Gadolinium ferrite (GdFeO3) has a band gap of 2.21 eV. With a band gap of around 4.3 eV, KGd(WO4)2 is a wide-gap material. Gadolinium disilicide (GdSi2) is a metal, with no band gap. $E_g$(gadolinium aluminium garnet (Gd3Al5O12)) = 5.87 eV.